Zr2Co is a metal (E_g = 0 eV).

W2Zr has a band gap of 0 eV. It is a metal.

Zr0.25Nb0.75 is a metallic conductor, and has no band gap.

The band gap of zirconium(II) iodide (ZrI2) (0.1 eV) is narrower than that of copper zinc silicon selenide (Cu2ZnSiSe4) (2.2 eV).

Li0.2Zn0.8Ge1.2Ga0.8N3 is a wide-gap material. Its band gap is approximately 3.16 eV.

ZnTm2S4 is characterized by a band gap of around 3.6 eV.

The band gap in Zn3V2TeO10 amounts to around 2.96 eV.

Cu1.95Zn1.00Ge0.37Si0.64Se4 is a semiconductor. Its band gap is 1.78 eV.

The band gap in Cd0.9432Zn0.0568Te amounts to 1.55 eV.